Cs2Cr3As3 is a metal, with no gap.

With a gap of about 1.99 eV, CsTaGeS5 is a semiconductor.

What is the gap of Cs2ZnGe3Se8? It is approximately 2.31 eV.

The accepted value for the gap of CsEuCl3 is 2.91 eV.

Cs3Bi1.34Sb0.66Br9 has a 2.49 eV gap.

The gap of CsBa2SnS4Cl is approximately 2.6 eV.